The band gap in Cs(SbS₂)₂ amounts to 2.05 eV. Take the band gap of IrSb₂ to be 0.98 eV. Consider Ca₅Al₂Sb₆, which has a band gap of 0.5 eV. Ca₃AlSb₃'s band gap is approximately 0.65 eV. BaFe₄Sb₁₂ is metallic, so its band gap is 0 eV. The valence and conduction bands of antimony sulfide bromide are separated by 2.22 eV.